Another example is cesium cadmium bromide, with a band gap of approximately 4.1 eV. How wide is the band gap in EuCdGeS4? It's approximately 2.5 eV. Cadmium(II) chloride is an insulator whose band gap is 6.4 eV. The band gap in Sr2CdGe2OS6 amounts to 3.13 eV. Consider cadmium chromium selenide, which has a band gap of about 1.3 eV. For Cd0.2595Hg0.7405Te, the band gap is about 0.16 eV.